Band gap
- Bi2Te1.6S1.4: 0.2 eV
- CsBiGeS4: 2.28 eV
- Cs3Sb1.48Bi0.52Cl9: 2.83 eV
- Bi2W2O9: 3.0 eV
- EuFBiS2: 0 eV
- bismuth silicon oxide: 3.25 eV